Cs(SbS2)2 is a semiconductor whose forbidden gap is 2.05 eV.

La4InSbS9 (E_g = 2.07 eV) is a semiconductor.

For Er3GaS6, E_g = 3.08 eV.

AgSbS2 has a wider forbidden gap (1.72 eV) than CuBiSCl2 (1.44 eV).

The forbidden gap in InPS4 amounts to 3.44 eV.